Ge0.8Si0.2
Forbidden gap: 0.86 eV

Zr2Si
Forbidden gap: 0 eV

TaSi2
Forbidden gap: 0 eV

Mg2SiO4
Forbidden gap: 8.7 eV